Bandgap
- Pb0.4Ca0.3Sr0.3MoO4: 3.4 eV
- dicalcium plumbide: 0.46 eV
- calcium pyrovanadate (Ca₂V₂O₇): 2.67 eV
- Ca2.5Sr0.5Ti2O7: 3.9 eV
- calcium lanthanum sulfide: 2.7 eV
- calcium ruthenium trioxide: 0 eV
- Ca₂Si₅N₈: 4.96 eV
- Ca₂BN₂Cl: 3.99 eV
- Ca₅In₂Sb₆: 0.64 eV
- CASN: 4.91 eV